Another example is AgTlSe2, with a band gap of approximately 0.72 eV. Consider CsAgPSe3, which has a band gap of 2.55 eV.